Laboratory data

GeBi2Te4 (R-3m, subtracted, 350 K) by measurement -> thermal conductivity 0.29 W/(m K)
CaSO4 (Cmcm, polycrystal, 98.9% dense, 302 K) by measurement -> thermal conductivity 5.23 W/(m K)
In2FeS4 (Fd-3m, polycrystal, 98% dense, 300 K) by measurement -> thermal conductivity 3.6 W/(m K)
Al0.33Ga0.67As (F-43m, 295 K) by measurement -> thermal conductivity 12 W/(m K)
Pb0.7Sn0.3Te0.7Se0.3 (Fm-3m, subtracted, 295 K) by measurement -> thermal conductivity 0.54 W/(m K)
GaTe (C2/m, 300 K) by measurement -> thermal conductivity 8 W/(m K)
LiCoO2 (R-3m, polycrystal, 280 K) by measurement -> thermal conductivity 4 W/(m K)
NaGa3Te5 (R32, polycrystal, 94% dense, 298 K) by measurement -> thermal conductivity 0.64 W/(m K)
Zn0.96Be0.04Se (F-43m, 295 K) by measurement -> thermal conductivity 8.018 W/(m K)
La2Zr2O7 (Fd-3m, polycrystal, 98.75% dense, 295 K) by measurement -> thermal conductivity 2.41 W/(m K)
MoS2 (P63/mmc, along c, 295 K) by measurement -> thermal conductivity 3.5 W/(m K)
Pb0.6Sn0.4Se0.6Te0.4 (Fm-3m, subtracted, 295 K) by measurement -> thermal conductivity 0.49 W/(m K)
CdTe (F-43m, 300 K) by measurement -> thermal conductivity 7.5 W/(m K)
PbZrO3 (Pbam, film, 60 nm, 295 K) by measurement -> thermal conductivity 1.3 W/(m K)
BaY2O4 (Pnma, polycrystal, 88% dense, 298 K) by measurement -> thermal conductivity 3.9 W/(m K)
HfCoSb (F-43m, polycrystal, 300 K) by measurement -> thermal conductivity 12 W/(m K)